NaCu5S3 exhibits a forbidden gap of about 0.49 eV.

Take the forbidden gap of Na2ZnGe2Se6 to be around 2.36 eV.

The accepted value for the forbidden gap of NaGe3P3 is 2.06 eV.

The accepted value for the forbidden gap of Na0.5Bi2.5Nb2O9 is approximately 3.46 eV.

E_g(NaScTe2) = 1.2 eV.

Na2FeH4C5(N2O)3 has a 2.45 eV forbidden gap.

The conduction band of sodium tantalum oxide (NaTaO3) lies around 4.0 eV above its valence band.

It takes 2.1 eV to lift an electron across the forbidden gap of sodium tetrathiovanadate (Na3VS4).

NaHfCuS3's forbidden gap is approximately 1.5 eV.

The valence and conduction bands of NaSn0.5Fe0.5S2 are separated by 1.5 eV.